Table 1. Band gap of some solids
Material	$E_g$ (eV)
NdSF	2.6
RbNdTa₂O₇	4.54
NdCuTeO	2.26
CsNdTa₂O₇	4.4
neodymium oxide	4.6
Li₂Nd₂Ti₃O₁₀	3.65
neodymium sesquisulfide	2.65
NdHfO₂N	3.4
Nd₄Se₃O₄	1.87
NdPt₃Si	0